Experimental results

Experiment gives ZrO2 (P21/c) an elastic constant C55 of 81 GPa.
Experiment gives C6H6 (Pbca, 250 K) an elastic constant C55 of 2 GPa.